{"formula": "MoPt2 (Immm): Pt-on-Mo antisite fraction (share of the Mo 2a sites held by Pt; 0 in the ideal crystal) in Pt-rich MoPt2 with 68.57 at.% Pt, equilibrated at 1623 K; in the same sample Mo holds 0.0625 of the Pt 4g sites", "source": "measured", "value [fraction of Mo (2a) sites occupied by Pt]": 0.18}